What is the band gap of Lu2NiMnO6? It is 1.56 eV. Ir4Lu5Si10 is a metal ($E_g$ = 0 eV). Ir2Lu is a metallic conductor, and has no band gap. The band gap of LuOs3B2 is 0 eV, as it is metallic. Lu0.5Sc0.5FeO3 and lutetium(III) oxide have band gaps of 1.75 and 5.5 eV, respectively.